Reported measurements

Sr2ZnMoO6 (I4/m, powder, diffuse reflectance) by measurement -> band gap 2.7 eV
Pb3Sb8S15 (C2/c, powder, diffuse reflectance absorption edge) by measurement -> band gap 1.63 eV
Mo0.25W0.75S2 (P-6m2, 1 layer, scanning tunnelling spectroscopy, 300 K) by measurement -> band gap 2.27 eV
Li2MgGeO4 (Pmn21, powder, orthorhombic Pmn2_1, diffuse reflectance spectroscopy, 300 K) by measurement -> band gap 5.47 eV
KTaO3 (Pm-3m, powder, diffuse reflectance absorption spectroscopy) by measurement -> band gap 3.6 eV
PrMnO3 (Pnma, perovskite, pump-probe reflectance action spectrum, 30 K) by measurement -> band gap 1.0 eV
BaS3 (P-421m, film, optical transmission, 295 K) by measurement -> band gap 2.6 eV
BaTiS3 (P63cm, hexagonal room-temperature phase, scanning tunnelling spectroscopy, 300 K) by measurement -> band gap 0.3 eV
AgGaSe2 (I-42d, optical absorption edge, 295 K) by measurement -> band gap 1.76 eV
Ag2CrO4 (Pnma, powder, orthorhombic, UV-vis diffuse reflectance) by measurement -> band gap 1.74 eV
Al2SiO5 (Pnma, XPS valence edge plus core-level electron energy loss onset) by measurement -> band gap 9.1 eV
CdS (P63mc, at 1.3 K) by measurement -> band gap 2.58 eV
AgInSe2 (I-42d, polycrystal, optical transmittance, 295 K) by measurement -> band gap 1.2 eV
MgFe4NiO8 (Fd-3m, UV-visible spectroscopy) by measurement -> band gap 1.92 eV
Tl3Bi3(PS4)4 (P21/c, powder, diffuse reflectance, 295 K) by measurement -> band gap 1.88 eV
(Al0.62Ga0.38)2O3 (C2/m, monoclinic beta, XPS O 1s energy loss) by measurement -> band gap 6.0 eV